Experiments find that Si3(BiO3)4 (I-43d) has a static permittivity of 14. Experiments find that AlN (P63mc, wurtzite) has a static permittivity of 9.1. Experiment gives Sr2MgSi2O7 (P-421m, polycrystal) a static permittivity of 8.3. Experiments find that SmScO3 (Pnma, orthorhombic perovskite, along c, 300 K) has a static permittivity of 23. Experiments find that NaF (Fm-3m, 4.2 K) has a static permittivity of 4.7. Experiment gives Al2MgO4 (Fd-3m) a static permittivity of 8. Experiments find that Er0.99Ca0.01MnO3 (P63cm, in the basal plane) has a static permittivity of 18. Experiment gives InP (F-43m) a static permittivity of 13. Experiment gives Xe (Fm-3m) a static permittivity of 2.2.